NiSb2 (Pnnm) was studied experimentally, and its unit cell equals a = 5.17 Å, b = 6.31 Å, c = 3.83 Å. VCoH14O8F4 (P-1, 100 K) was studied experimentally, and its unit cell equals 8.77 Å³ per atom. As measured, Al2Cu0.2Zn0.8O4 (Fd-3m) is found to have a unit cell of a = 8.061 Å. As measured, GdMnPO (P4/nmm) is found to have a unit cell of a = 3.933 Å, c = 8.51 Å. Sc3CoC4 (C2/m, monoclinic Peierls-distorted low-temperature phase, 11 K) was studied experimentally, and its unit cell equals a = 5.536 Å, b = 12.021 Å, c = 5.536 Å. TiN (Fm-3m, powder) was studied experimentally, and its unit cell equals a = 4.241 Å. C14H18CoN2O5 (P1, 296 K) was studied experimentally, and its unit cell equals 9.95 Å³ per atom. YCuSi (P6/mmm) was studied experimentally, and its unit cell equals c = 3.73 Å. KLiCrO4 (Pna21) was studied experimentally, and its unit cell equals a = 8.345 Å, b = 19.417 Å, c = 5.186 Å, 15.01 Å³ per atom. CuPH4C4SBrO4 (P21/c, 291 K) was studied experimentally, and its unit cell equals 12.62 Å³ per atom. As measured, CsBaCr3F12 (C2/c) is found to have a unit cell of 15.51 Å³ per atom. As measured, Ba2Re6S11 (R-3c) is found to have a unit cell of a = 9.157 Å, c = 32.042 Å, 20.41 Å³ per atom. Zr2Ni0.2Fe0.8 (I4/mcm) was studied experimentally, and its unit cell equals a = 6.413 Å, c = 5.531 Å. As measured, Gd3Co0.5Ni1.5 (C2/m) is found to have a unit cell of a = 13.416 Å, b = 3.753 Å, c = 9.571 Å. As measured, Ho5Pt2In4 (Pbam, polycrystal, 295 K) is found to have a unit cell of c = 3.611 Å. Ir0.8Co0.2O2 (P42/mnm, film) was studied experimentally, and its unit cell equals a = 4.453 Å, c = 3.09 Å.